Q: What Vickers hardness has been measured for B2O3 (Cmc21, polycrystal)?
A: 16 GPa.

Q: What Vickers hardness has been measured for MnB4 (P21/c, load 14.7 N)?
A: 35 GPa.

Task: give the experimental result for Mg (P63/mmc, polycrystal, load 0.49 N).
Answer: Vickers hardness 0.31 GPa

Q: What Vickers hardness has been measured for Ag3AsS3 (R3c, load 0.196 N)?
A: 1.4 GPa.